Band gap
- CoCl2: 3.35 eV
- Cs2SnCl2.57Br3.43: 3.51 eV
- ThNCl: 3.79 eV
- Bi12O15Cl6: 2.54 eV
- CsTl0.9Cl3: 2.5 eV
- CsTl0.84Cl3: 2.5 eV
- RbZn2BO3Cl2: 6.26 eV
- Cs2PbI2Cl2: 3.04 eV
- SnCl2: 3.9 eV
- Hg7InS6Cl5: 2.54 eV